LaRu2P2 has no forbidden gap: it is a metal.

Ru2Y has a forbidden gap of 0 eV. It is a metal.

GdRh3B has a forbidden gap of 0 eV. It is a metal.

What is the forbidden gap of Rh4Sn13Sr3? It has none, as it is a metal.

Rh3Te4 is a metal ($E_g$ = 0 eV).

Metallic rhodium is a metallic conductor, and has no forbidden gap.